Going from LiNiO2 to Ni2Mo3O8, the band gap rises from 0.4 eV to 1.7 eV.

It takes around 3.89 eV to lift an electron across the band gap of Li0.062Ni0.938O.

U6Ni is a metal, with no band gap.

For Ce2Ni3Si5, the band gap is zero.

The accepted value for the band gap of Ni3(PO4)2 is 4.74 eV.

LaNi9Si4 is metallic, so its band gap is 0 eV.

InNi3 is a metallic conductor, and has no band gap.

LaNi3Cu2 is a metal (Eg = 0 eV).

BaNi2As2 is a metallic conductor, and has no band gap.